Measured properties

[measured] SnSe2 (P-3m1): unit cell = a = 3.81 Å, c = 6.14 Å, 25.7 Å³ per atom
[measured] LuC2 (I4/mmm): unit cell = a = 3.56 Å, c = 5.96 Å
[measured] Fe0.95Co0.05Si2 (Cmce, doped, beta, orthorhombic, Cmce setting): unit cell = b = 7.81 Å, c = 7.83 Å
[measured] Pd (Fm-3m, nanostructure): unit cell = a = 3.88 Å
[measured] BeCl2 (P3221): unit cell = a = 11.52 Å, c = 8.4 Å, 35.7 Å³ per atom
[measured] Y5GaCo5 (Cmcm): unit cell = a = 4.12 Å, b = 10.29 Å, c = 20.54 Å, 19.8 Å³ per atom
[measured] C16H22NO3 (P-1, 93 K): unit cell = 8.8 Å³ per atom
[measured] Ho2RuIn (P4/mmm, polycrystal): unit cell = a = 3.46 Å, c = 7.56 Å
[measured] La(MnGe)2 (I4/mmm): unit cell = a = 4.2 Å, c = 11 Å
[measured] YbH2 (Pnma): unit cell = a = 5.88 Å, b = 3.56 Å, c = 6.78 Å, 11.8 Å³ per atom
[measured] CoP4H16N2O16 (P-1, 301 K): unit cell = 9.8 Å³ per atom
[measured] GaAgS2 (I-42d): unit cell = a = 5.74 Å, c = 10.26 Å, 21.1 Å³ per atom
[measured] Zr6FeSn2 (P-62m, polycrystal): unit cell = a = 7.99 Å, c = 3.46 Å
[measured] ZnH14C4S2N2O6 (C2/c, 296 K): unit cell = 9.9 Å³ per atom
[measured] YZn3 (Pnma): unit cell = a = 6.69 Å, b = 4.41 Å, c = 10.11 Å, 18.6 Å³ per atom
[measured] SiC (R3m): unit cell = a = 3.08 Å, c = 241.9 Å, 10.4 Å³ per atom
[measured] Co0.75Ni0.25Sb3 (Im-3, nanostructure): unit cell = a = 9.06 Å
[measured] Mo15S19 (P63/m): unit cell = a = 9.18 Å, c = 19.05 Å, 20.5 Å³ per atom
[measured] LaSI (Pbca, powder, 293 K): unit cell = c = 7.37 Å
[measured] CuFeS2 (I-42d, powder, chalcopyrite, tetragonal, 300 K): unit cell = a = 5.29 Å, c = 10.42 Å
[measured] In2HgS4 (Fd-3m): unit cell = a = 10.81 Å, 22.6 Å³ per atom
[measured] C6H2F4 (P21/c, 135 K): unit cell = a = 4.47 Å, b = 10.29 Å, c = 6.34 Å
[measured] C4H16N2PdBr4 (C2/c, monoclinic low-temperature phase, 150 K): unit cell = a = 18.18 Å, b = 7.27 Å, c = 9.85 Å
[measured] FeGe (P213, powder, cubic B20, 295 K): unit cell = a = 4.7 Å
[measured] InSb2S4Cl (C2/m, 293 K): unit cell = a = 19.88 Å, b = 3.85 Å, c = 11.48 Å
[measured] Fe1.969P0.0187O3 (R-3c): unit cell = a = 5.04 Å, c = 13.76 Å
[measured] Nd2InGe2 (P4/mbm): unit cell = a = 7.5 Å, c = 4.32 Å, 24.3 Å³ per atom
[measured] BaCu2Se2 (I4/mmm): unit cell = a = 4.04 Å, c = 13.19 Å, 21.5 Å³ per atom
[measured] FeNi2BO5 (Pbam): unit cell = a = 9.2 Å, b = 12.21 Å, c = 3.01 Å, 9.4 Å³ per atom
[measured] Er3AlN (Pm-3m, powder): unit cell = a = 4.7 Å
[measured] ZrHg3S2Cl6 (P21/c): unit cell = 26.2 Å³ per atom